Energy gap
- AgYSiS4: 3.18 eV
- AgAsSe2: 0.9 eV
- AgF: 2.8 eV
- AgIn5Te8 (alloy): 0.99 eV
- Cs2FeAgCl6: 1.55 eV
- Cs2AgF4: 2.2 eV